Bi₂W₂O₉ is known to have a band gap of approximately 3.0 eV.

The accepted value for the band gap of LiMgP0.83V0.17O4 is 3.9 eV.